Reported measurements

- Cs3Sc2Cl9 (R-3c): unit cell (measured) a = 12.715 Å, c = 18.113 Å, 30.19 Å³ per atom
- KNiPO4 (Pna21): unit cell (measured) a = 8.64 Å, b = 9.28 Å, c = 4.93 Å, 14.12 Å³ per atom
- Nb2Ge0.5As0.5C (P63/mmc, 293 K): unit cell (measured) a = 3.293 Å, c = 12.1 Å
- ZrNiSn (F-43m): unit cell (measured) a = 6.113 Å, 19.04 Å³ per atom
- TlFeS2 (C2/m): unit cell (measured) 23.69 Å³ per atom
- PrClO (P4/nmm): unit cell (measured) a = 4.051 Å, c = 6.81 Å, 18.63 Å³ per atom
- La3FeGaS7 (P63, powder): unit cell (measured) a = 10.197 Å
- KLiNd2Mo4O16 (C2/c): unit cell (measured) 13.83 Å³ per atom
- C10H9I2N2O (P-1, 273 K): unit cell (measured) 14.11 Å³ per atom
- BaNi2As2 (I4/mmm): unit cell (measured) a = 4.144 Å, c = 11.633 Å
- ZrI4O12 (P4/n): unit cell (measured) a = 8.38 Å, c = 7.49 Å, 15.47 Å³ per atom
- La1.1Ba0.9NiO4 (I4/mmm): unit cell (measured) a = 3.865 Å, c = 12.85 Å
- Ti9Se2 (Pbam): unit cell (measured) a = 6.917 Å, b = 15.505 Å
- C4H3FeO4P (Cc, 123 K): unit cell (measured) a = 11.736 Å, b = 6.925 Å, c = 9.335 Å
- Rb2Pd3Se4 (Fddd, powder): unit cell (measured) c = 6.353 Å
- SrTiGeO5 (P21/c): unit cell (measured) 12.75 Å³ per atom
- Mg0.974Ag0.026 (P63/mmc): unit cell (measured) a = 3.195 Å, c = 5.181 Å
- Mn2P (P-62m): unit cell (measured) a = 6.074 Å, c = 3.454 Å, 12.26 Å³ per atom
- PbSeO4 (P21/c): unit cell (measured) 14.95 Å³ per atom
- Ga3Co (P42/mnm): unit cell (measured) a = 6.237 Å, c = 6.435 Å, 15.64 Å³ per atom
- Zn1.7Ti0.4Ta0.6O4 (P4322): unit cell (measured) a = 6.088 Å, c = 8.409 Å
- NbS2 (R3m, 3-layer polytype, powder): unit cell (measured) c = 17.88 Å
- S (P21/c, 163 K): unit cell (measured) a = 9.68 Å, b = 7.641 Å, c = 9.409 Å
- C8H18O12U (P-1, 293 K): unit cell (measured) 10.12 Å³ per atom
- RbSm2CuS4 (Cmcm): unit cell (measured) a = 4.039 Å, b = 13.815 Å, c = 13.86 Å, 24.17 Å³ per atom
- LiInMo2O8 (P21/c): unit cell (measured) 14.73 Å³ per atom
- SrLaI4 (C2/c): unit cell (measured) 38.87 Å³ per atom
- Tl2TeO3 (Pban): unit cell (measured) a = 11.078 Å, b = 16.6 Å, c = 5.238 Å, 20.07 Å³ per atom
- PrCuSe2 (P21/c, powder): unit cell (measured) a = 6.75 Å
- Ba2ScCoO5 (Pm-3m): unit cell (measured) a = 4.14 Å
- Ti2AlO5 (Cmcm): unit cell (measured) a = 3.694 Å, b = 9.689 Å, c = 9.848 Å
- HfNi (Cmcm): unit cell (measured) a = 3.22 Å, b = 9.82 Å, c = 4.12 Å